How wide is the gap in erbium sesquisulfide? It's 2.58 eV.

SrEr2S4 is a wide-gap material whose gap is approximately 3.54 eV.

Consider NaEr(MoO4)2, which has a gap of around 3.69 eV.

What is the gap of ErNi2B2C? It has none, as it is a metal.